Reported measurements

Experiment gives Th (Fm-3m, 298.15 K) a heat capacity of 27 J/(mol K).